Rb2PdC2's forbidden gap is 2.77 eV.

For C22H14 (P-1), the forbidden gap is about 1.78 eV.

With a forbidden gap of approximately 5.06 eV, Na3C3N3O3 is an insulator.

For PrPt2B2C, the forbidden gap is zero.

Hf2InC is a metal, with no forbidden gap.

The forbidden gap of YB2C2 is 0 eV, as it is metallic.

Mn3SnC has no forbidden gap: it is a metal.

VC is a metal (E_g = 0 eV).

C2H8CdI2N4S2 possesses a forbidden gap of 3.83 eV.

The forbidden gap of CaC6 is 0 eV, as it is metallic.